Pd5B2 has a band gap of 0 eV. It is a metal. How wide is the band gap in ScPdSb? It's about 0.23 eV. For UPdIn, the band gap is zero. What is the band gap of UPdSb? It has none, as it is a metal. Ce2PdIn8 is metallic, so its band gap is 0 eV. SrPd2Ge2 is a metal ($E_g$ = 0 eV). Pb2Pd(SeO3)2Cl2 is a semiconductor whose band gap is approximately 1.96 eV. PbGa2GeS6 is a semiconductor. Its band gap is 2.37 eV. PbBi4Te7 is a narrow-gap material with a band gap of approximately 0.2 eV. Pb2Ti4O9F2 is a semiconductor with a band gap of 3.0 eV.